Reported measurements

## Cd0.9Mn0.1Te (F-43m): temperature coefficient of the band gap
Measured results
value: -4.86 1e-4 eV/K